What is the band gap of CaHg5? It has none, as it is a metal.

CaIn2S4 is a semiconductor with a band gap of about 1.98 eV.

The conduction band of KCaF3 lies 10.86 eV above its valence band.

Another example is CaAl2S4, with a band gap of 4.63 eV.